What is the band gap of BaHf0.176Zr0.824S3? It is about 1.88 eV.

How wide is the band gap in Ba0.6Sr0.4TiO3? It's around 3.1 eV.

BaZnSnSe₄ is a semiconductor. Its band gap is approximately 1.88 eV.

The valence and conduction bands of barium titanium selenide are separated by around 0.2 eV.

Ba₃N is a metallic conductor, and has no band gap.

Ba₃S(GeOS₃)'s band gap is 3.63 eV.